Energy gap
- Cs₂TiBr₂I₄: 1.04 eV
- GeI₂: 2.59 eV
- Ce₃PtIn₁₁: 0 eV
- Cu0.75Ag0.2InTe2: 0.93 eV
- CuGa0.95In0.05S2: 2.41 eV
- SmInO₃: 4.12 eV
- InP: 1.35 eV
- InN: 0.7 eV
- Cd(InTe₂)₂: 1.15 eV
- In₆S₇: 0.64 eV